The band gap of Ga5V2 is 0 eV, as it is metallic. What is the band gap of gallium telluride? It is 1.66 eV. Going from GaS0.37Se0.63 to PbGa4S7, the band gap rises from 2.24 eV to 3.08 eV. The band gap of Cu0.665Ga0.635Ge0.36S2 is 2.28 eV. CuGa0.95In0.05Se2 and Er3GaS6 have band gaps of 1.65 and 3.08 eV, respectively. For LiBa2GaS4, Eg = 3.54 eV. Y3GaO6 possesses a band gap of about 5.49 eV. What is the band gap of Ga3Zr? It has none, as it is a metal.